C5H9O2N (P212121) | lab-measured | unit cell a = 5.2 Å, b = 9.02 Å, c = 11.55 Å, 8.0 Å³ per atom
B5H8C3 (P-1, 296 K) | lab-measured | unit cell 9.5 Å³ per atom
SnRh2 (Pnma) | lab-measured | unit cell a = 5.52 Å, b = 4.22 Å, c = 8.21 Å, 15.9 Å³ per atom
Cs2CuBr4 (Pnma) | lab-measured | unit cell a = 10.2 Å, b = 7.96 Å, c = 12.94 Å, 37.5 Å³ per atom
RbC2N3 (C2/c) | lab-measured | unit cell 18.5 Å³ per atom
C12H5BrF4N2 (P-1, 150 K) | lab-measured | unit cell 11.9 Å³ per atom
CaTiSiO5 (P21/c) | lab-measured | unit cell 11.4 Å³ per atom
EuAgSb (P63/mmc) | lab-measured | unit cell a = 4.75 Å
OsB2 (Pmmn, powder) | lab-measured | unit cell b = 4.69 Å
BHO2 (Pnma) | lab-measured | unit cell a = 9.68 Å, b = 6.24 Å, c = 8.02 Å, 10.1 Å³ per atom
GaFeO3 (R3c) | lab-measured | unit cell a = 5.02 Å, c = 13.59 Å
Rb2MnTe2 (Ibam) | lab-measured | unit cell a = 7.67 Å, b = 14.57 Å, c = 7 Å, 39.1 Å³ per atom
CuTe4H2Pb6O20 (P21/c) | lab-measured | unit cell 13.7 Å³ per atom
CeO2 (Fm-3m) | lab-measured | unit cell a = 5.41 Å, 13.2 Å³ per atom
C3H8O2NCl (P212121) | lab-measured | unit cell a = 5.2 Å, b = 7.15 Å, c = 17.59 Å, 10.9 Å³ per atom
C4H7N9 (P21/c, 200 K) | lab-measured | unit cell 9.8 Å³ per atom
ScGa (Cmcm) | lab-measured | unit cell a = 4.02 Å, b = 10.21 Å, c = 3.9 Å
Ta5Ga3 (I4/mcm, 293 K) | lab-measured | unit cell a = 10.22 Å, c = 5.11 Å
K2MnTe2 (Ibam) | lab-measured | unit cell a = 7.48 Å, b = 14.11 Å, c = 6.87 Å, 36.2 Å³ per atom
CuInSe2 (I-42d) | lab-measured | unit cell a = 5.78 Å, c = 11.64 Å
C12H14N4NiO6 (P-1, 298 K) | lab-measured | unit cell 9.9 Å³ per atom
Cu3NbS3.6Se0.4 (P-43m) | lab-measured | unit cell a = 5.52 Å
KNa2LiTi2Fe2Si8O24 (Cc, 110 K) | lab-measured | unit cell 11.5 Å³ per atom
Nd2SbO2 (I4/mmm, 293 K) | lab-measured | unit cell a = 3.96 Å